Table 2. Band gap of some solids
Material	E_g (eV)
Sc3Rh	0
ScGa3	0
B4Ru4Sc	0
ScV0.5P0.5O4	3.46
Sc2Se3	2.13
Os2Sc	0